Pd3Bi2Se2 is a metallic conductor, and has no band gap. What is the band gap of UPd2Ga? It has none, as it is a metal. Consider PdS2, which has a band gap of 0.7 eV. The conduction band of PdSe2 lies about 0.4 eV above its valence band. What is the band gap of CePdIn? It has none, as it is a metal. As3Pd5 has no band gap: it is a metal.